Reported measurements

| composition | Ce3+ Stokes shift [eV], measured |
|---|---|
| LaOBr (P4/nmm) | 0.43 |
| BaF2 (Fm-3m) | 0.19 |